Take the bandgap of Ca2FeOsO6 to be 1.2 eV.

CeFe2Ge2 has no bandgap: it is a metal.

Ho(FeGe)2 has a bandgap of 0 eV. It is a metal.

The accepted value for the bandgap of PbFe12O19 is 2.3 eV.

E_g(Sr2FeGe2S6O) = 2.24 eV.

PrFe4As12 is a metallic conductor, and has no bandgap.